In the laboratory, Bi4Ti3O12 (Aea2, powder, orthorhombic Aurivillius (m = 3), B2cb, B2cb setting, 295 K) shows a unit cell of a = 5.446 Å, b = 5.409 Å, c = 32.838 Å. According to lab measurements, UPHO5 (Cmce, 293 K) has a unit cell of a = 6.963 Å, b = 9.067 Å, c = 12.27 Å, 12.10 Å³ per atom. According to lab measurements, Rb2Ag4Pd3N12O24 (P21/c) has a unit cell of 14.32 Å³ per atom. According to lab measurements, GdIn (Pm-3m) has a unit cell of a = 3.83 Å, 28.09 Å³ per atom. According to lab measurements, HoTl3 (Pm-3m) has a unit cell of a = 4.666 Å, 25.40 Å³ per atom. According to lab measurements, C8H8O4 (P21/c, 120 K) has a unit cell of a = 3.978 Å, b = 16.105 Å, c = 11.52 Å. In the laboratory, Cu5Se2Cl2O8 (P21/c) shows a unit cell of 13.49 Å³ per atom. In the laboratory, Nb0.3Ti0.7S2 (P-3m1) shows a unit cell of a = 3.391 Å, c = 5.749 Å. In the laboratory, ZnCr0.5Fe1.5O4 (Fd-3m, 295 K) shows a unit cell of a = 8.418 Å. In the laboratory, Ga4Bi2O9 (Pbam, 293 K) shows a unit cell of a = 7.46 Å, b = 8.058 Å, c = 5.747 Å, 11.52 Å³ per atom. In the laboratory, EuNi2As2 (I4/mmm, tetragonal ThCr2Si2 type, 2 K) shows a unit cell of a = 4.101 Å, c = 10.047 Å. According to lab measurements, Y2PdGe6 (Cmce) has a unit cell of a = 8.17 Å, b = 8.045 Å, c = 21.558 Å.